formula & method & unit cell \\
\hline
Rb2Mo15S19 (R-3c) & experiment & a = 9.433 Å, c = 56.27 Å, 20.07 Å³ per atom \\
CuH3C5N2ClO2 (Pbcm, 298 K) & experiment & a = 6.549 Å, b = 9.428 Å, c = 10.642 Å, 11.73 Å³ per atom \\
Sr3EuRhO6 (R-3c, powder) & experiment & a = 9.784 Å, c = 11.442 Å \\
SiB3 (Imma, powder, 295 K) & experiment & a = 8.39 Å, b = 12.564 Å, c = 6.213 Å \\
TmCrO3 (Pnma, powder) & experiment & a = 5.506 Å, b = 7.507 Å, c = 5.214 Å \\
ZnH10C4O8 (P21/c, 296 K) & experiment & 8.93 Å³ per atom \\
H3CNO (P21/c, 110 K) & experiment & 8.68 Å³ per atom \\
TiZn2 (P63/mmc) & experiment & a = 5.064 Å, c = 8.21 Å, 15.19 Å³ per atom \\
Dy3Co6Sn5 (Immm, polycrystal) & experiment & c = 12.35 Å \\
MoF6 (Im-3m, 266 K) & experiment & a = 6.221 Å \\
Tl2HgGeTe4 (I-42m) & experiment & c = 7.068 Å \\
CuO (C2/c) & experiment & 9.85 Å³ per atom \\